Measured properties

formula & method & unit cell \\
\hline
SrGe (Cmcm) & experiment & a = 4.81 Å, b = 11.36 Å, c = 4.17 Å, 28.5 Å³ per atom \\
SiO2 (P212121) & experiment & a = 7.09 Å, b = 7.22 Å, c = 7.3 Å, 15.6 Å³ per atom \\
C6H5O2N2Br (Pna21, 296 K) & experiment & a = 11.1 Å, b = 16.76 Å, c = 3.95 Å, 11.5 Å³ per atom \\
C3H11O3N11 (P-1, 296 K) & experiment & 9.6 Å³ per atom \\
GdVO4 (I41/amd) & experiment & a = 7.19 Å, c = 6.33 Å \\
PH2NF2 (P21/c) & experiment & 12.4 Å³ per atom \\
NaCuPH8C2SO8 (P21/c, 296 K) & experiment & 9.6 Å³ per atom \\
RbPH3O4F (Pna21) & experiment & a = 9.05 Å, b = 4.63 Å, c = 11.91 Å, 12.5 Å³ per atom \\
V5NiH20NO22 (P-1, 173 K) & experiment & 9.2 Å³ per atom \\
ReH6CN3O4 (P-1, 100 K) & experiment & 10.3 Å³ per atom \\
NaAlSi2O6 (C2/c) & experiment & 10.0 Å³ per atom \\
PrFeC6O4N6H8 (Cmcm, 173 K) & experiment & a = 7.49 Å, b = 12.93 Å, c = 13.79 Å, 12.8 Å³ per atom \\
C12H12MoN2O3 (P21/c, 293 K) & experiment & 9.7 Å³ per atom \\
NbSe2 (R3m) & experiment & a = 3.45 Å, c = 18.88 Å, 21.6 Å³ per atom \\
Bi0.47Na0.47Ba0.054Ca0.006TiO3 (Pm-3m, ceramic, cubic perovskite, 300 K) & experiment & a = 3.9 Å \\
Fe2H13C6N7OF5 (P-1, 296 K) & experiment & 10.2 Å³ per atom \\
Yb2CdSe4 (Fd-3m) & experiment & a = 11.53 Å, 27.4 Å³ per atom \\
CaCrF6 (R-3) & experiment & a = 5.34 Å, c = 14.15 Å, 14.5 Å³ per atom \\
Mn2P (P321) & experiment & a = 6.08 Å, c = 3.46 Å, 12.3 Å³ per atom \\
NpMn2 (Fd-3m) & experiment & a = 7.23 Å, 15.7 Å³ per atom \\
Mn0.5Fe0.5Al6 (Cmcm) & experiment & a = 7.5 Å, b = 6.5 Å, c = 8.84 Å \\
Na4Th2Te3O15 (R-3c, 293 K) & experiment & a = 9.91 Å, c = 45.13 Å, 13.3 Å³ per atom \\
C18H10Cl2N2 (P21/c, 113 K) & experiment & a = 14.73 Å, b = 5.8 Å, c = 7.65 Å \\
DyNiAl3 (Pnma, polycrystal) & experiment & b = 4.04 Å \\
SmF3 (Pnma, orthorhombic beta-YF3 type, Pnma setting, 293 K) & experiment & b = 7.07 Å \\
NaCa4B3O9 (Ama2, 295 K) & experiment & a = 10.68 Å, b = 11.29 Å, c = 6.49 Å, 11.5 Å³ per atom \\
CrWO4 (C2/m) & experiment & a = 9.27 Å, b = 5.82 Å, c = 4.64 Å \\
C4H3O4Br (P-1, 299 K) & experiment & 12.3 Å³ per atom \\
ZrI2 (Pmn21) & experiment & a = 3.74 Å, b = 6.83 Å, c = 14.89 Å, 31.7 Å³ per atom \\
Y4Si2S3O7 (I41/amd, 100 K) & experiment & a = 11.67 Å, c = 13.59 Å, 14.5 Å³ per atom \\
SrPt4Ge12 (Im-3, powder, 295 K) & experiment & a = 8.66 Å \\
Th2N3 (P-3m1, 298 K) & experiment & a = 3.89 Å, c = 6.18 Å, 16.2 Å³ per atom \\